It takes around 7.4 eV to lift an electron across the energy gap of RbBr. With an energy gap of 4.39 eV, CuAlBr4 is a wide-gap material. For AgBr0.75I0.25, the energy gap is 2.45 eV. Cs3Sb2Br9's energy gap is around 2.36 eV. The energy gap of DyOBr is around 5.41 eV. For RbPb2Cl2Br3, Eg = 3.62 eV.